Bi2BrIO2 possesses a gap of 1.86 eV. CsSn2Br5 has a 3.3 eV gap.